Table 9. Band gap of some solids
Material	E_g (eV)
PbTb₂Te₄	0.49
PbCl₂	4.88
CsPbBr2.1Cl0.9	2.47
PbTe0.65Se0.35	0.3
Sr1.3Pb0.7GeSe4	1.65
PbIn₆Te₁₀	1.08
Pb₄SCl₆	2.5
Pb₂GeSe₄	1.42
Zn₃Pb₃TeP₂O₁₄	4.9
Ca₂Pb	0.46